The band gap is 3.17 eV for CuAl0.75Ga0.25O2 and 0.93 eV for Cu₂Sn₃S₇.